Some typical values of the band gap are 2.24 eV for Cu0.675Ga0.62Ge0.365S2 and 2.2 eV for KSmGeSe₄.